Measured properties

Experiment gives Cs4Pd(PSe4)2 (P21/c) a unit cell of a = 7.491 Å, b = 13.34 Å, c = 10.03 Å.

Experiment gives Al3Sc0.55Y0.45 (Pm-3m) a unit cell of a = 4.164 Å.

Experiments find that PrLiGe2 (Pnma, 200 K) has a unit cell of c = 10.687 Å.

Experiments find that URu2Si2 (I4/mmm) has a unit cell of a = 4.127 Å.

Experiment gives Ca2BClO3 (P21/c) a unit cell of 14.96 Å³ per atom.

Experiments find that Ca2AuN (Cmcm) has a unit cell of a = 3.581 Å, b = 18.064 Å, c = 4.919 Å.

Experiment gives TaNb2C3 (Fm-3m) a unit cell of a = 4.462 Å.

Experiments find that Ba(FeSb3)4 (Im-3, polycrystal) has a unit cell of a = 9.201 Å.